E_g(Zn3Pb3TeP2O14) = 4.9 eV. MgCu2O3 is known to have a band gap of 1.0 eV. The valence and conduction bands of Li2SrTa2O7 are separated by about 3.9 eV. Ba2TeO is characterized by a band gap of around 2.93 eV. What is the band gap of Al4SiO8? It is approximately 7.7 eV. It takes 1.35 eV to lift an electron across the band gap of HoMnO3.